The bandgap is 2.49 eV for Cu1.10Ga1.09Ge0.91S4 and 0 eV for GeTa3.